For CsDyZnS3, the energy gap is 3.84 eV. E_g(CsLiMoO4) = 4.2 eV. The accepted value for the energy gap of CsNiCl3 is 3.51 eV. CsSmGeSe4 is a semiconductor whose energy gap is approximately 2.2 eV.